{"formula": "MgTa2O6 (P42/mnm, polycrystal): Frequency of the strongest Raman line (A1g Ta-O stretch) with 8% of Mg replaced by Ni, down from 704.74 cm-1 in the undoped ceramic", "source": "experimental", "value [cm-1]": 703.13}
{"formula": "CdSe (F-43m, 300 K): LO phonon frequency of zincblende Cd1-xZnxSe at x = 1 (the ZnSe end member)", "source": "experimental", "value [cm-1]": 252.2}
{"formula": "MgSiO3 (R-3): Wavenumber of the higher of two infrared O-H stretching bands with O-H nearly perpendicular to c that hydrogen adds to ilmenite-type MgSiO3 (akimotoite) holding 350 ppm by weight H2O as hydroxyl. The hydrogen came in as water during growth, so it may be paired with cation vacancies rather than be an isolated interstitial", "source": "experimental", "value [cm-1]": 3320}
{"formula": "Al2O3 (R-3c, 4.2 K): Zero-field (spin-orbit) splitting of the spin-1 ground state of dilute V3+ on the Al site of corundum, between its Ms = 0 and Ms = ±1 levels", "source": "experimental", "value [cm-1]": 8.25}
{"formula": "SiO2 (P3221, 293 K): Frequency of the strongest A1 Raman line of alpha-quartz-type Si1-xGexO2 with 93.3% of Si replaced by Ge (x = 0.933), down from 463.6 cm-1 in pure quartz", "source": "experimental", "value [cm-1]": 443.4}
{"formula": "NaCl (Fm-3m, 4.2 K): Frequency of the lowest of five far-infrared resonant modes assigned to F-F pairs in NaCl with 1.8 mol% of Cl replaced by F, at 4.2 K (an absolute frequency, not a shift)", "source": "experimental", "value [cm-1]": 32.7}
{"formula": "HfN (Fm-3m): Raman peak of the optical (nitrogen) phonon band, which follows the phonon density of states, under 21 GPa of compression without a pressure medium; up from 521 cm-1 at zero pressure", "source": "experimental", "value [cm-1]": 564}
{"formula": "Kr (P63/mmc, 295 K): Frequency of the Raman-active E2g phonon of hcp krypton compressed to about 20 GPa at room temperature, where the mode first appears (applied pressure, not uniaxial stress); it rises with compression, to 145 cm-1 at 75 GPa", "source": "experimental", "value [cm-1]": 90}
{"formula": "GaN (P63mc, wurtzite): phonon deformation potential b of E2(high)", "source": "experimental", "value [cm-1]": -920}
{"formula": "WS2 (P63/mmc, film, 1 layer): Redshift of the in-plane E2g Raman mode of monolayer WS2 on doping with about 11.5 at% Er (EDX), relative to undoped WS2; positive means a lower frequency", "source": "experimental", "value [cm-1]": 1.82}
{"formula": "ZrO2 (P42/nmc, nanostructure): Frequency of the highest of the six Raman modes in tetragonal HfxZr1-xO2 nanocrystals with 35 to 45% of the Zr replaced by Hf (an absolute frequency, not a shift; one value is quoted for both the x = 0.35 and x = 0.45 samples)", "source": "experimental", "value [cm-1]": 654}
{"formula": "MgSiO3 (Pnma, polycrystal): Centre of the Fe2+ crystal-field (d-d, 5E to 5T2) absorption bands inside the gap, for Fe on the Mg site of Mg0.94Fe0.06SiO3 perovskite at ambient pressure", "source": "experimental", "value [cm-1]": 7000}